Table 8. Band gap of some solids
Material	$E_g$ (eV)
BiNiO₃	1.1
InGaZnO₄	3.5
SnWO₄ (α)	1.7
VO₂	0.65